The band gap of GeFe₂O₄ is 2.3 eV. Bismuth iron chromium oxide (Bi₂FeCrO₆) is characterized by a band gap of approximately 1.5 eV. Take the band gap of iron iodate (Fe(IO₃)₃) to be approximately 2.1 eV. The accepted value for the band gap of PrFeO₃ is 1.99 eV.